When Sr2Ga2S5 (Pbca) is measured, the unit cell is a = 11.18 Å, b = 12.523 Å, c = 12.034 Å, 23.40 Å³ per atom.